dicalcium cuprate (Ca2CuO3)
Band gap: 1.7 eV

Cu2Sn3S7
Band gap: 0.93 eV

copper monochloride (CuCl)
Band gap: 3.4 eV

CuRhO2
Band gap: 1.9 eV

CuSe2Cl
Band gap: 1.45 eV

KCuLa2S6
Band gap: 2.4 eV

copper tungsten sulfide
Band gap: 2.1 eV

samarium cuprate (Sm2CuO4)
Band gap: 1.2 eV

Cu0.65Ga0.615Ge0.375S2
Band gap: 2.36 eV

Cu2ZnSnS0.92Se3.08
Band gap: 1.19 eV